Measured properties

Measurements on Fe0.686Mn0.314 (Fm-3m) yield a Poisson's ratio of 0.279.

Measurements on Tl (P63/mmc) yield a Poisson's ratio of 0.428.

Measurements on Cu2O (Pn-3m) yield a Poisson's ratio of 0.454.

By experiment, one obtains for HfV2 (Fd-3m, 300 K) a Poisson's ratio of 0.37.

By experiment, one obtains for TiHf4CN4 (Fm-3m) a Poisson's ratio of 0.25.

Measurements on Zr0.942Y0.058O1.971 (P42/nmc) yield a Poisson's ratio of 0.31.

Measurements on Si3N3.71O0.22 (Fd-3m) yield a Poisson's ratio of 0.1793.

Measurements on Zr (P63/mmc) yield a Poisson's ratio of 0.332.

By experiment, one obtains for NbN (P63/mmc, ceramic, hexagonal epsilon-NbN, 300 K) a Poisson's ratio of 0.272.

Measurements on NbC0.964 (Fm-3m, 296 K) yield a Poisson's ratio of 0.229.

Measurements on YbAl3 (Pm-3m, polycrystal, 97% dense, 295 K) yield a Poisson's ratio of 0.181.

By experiment, one obtains for Ti2AlC (P63/mmc, 300 K) a Poisson's ratio of 0.169.

By experiment, one obtains for Ni4Sb8.2Sn3.8 (Im-3, 99% dense, 295 K) a Poisson's ratio of 0.274.

By experiment, one obtains for RbF (Fm-3m, 298.15 K) a Poisson's ratio of 0.276.

By experiment, one obtains for C (Fd-3m) a Poisson's ratio of 0.0691.

By experiment, one obtains for Ag2S0.95Se0.05 (P21/c) a Poisson's ratio of 0.42.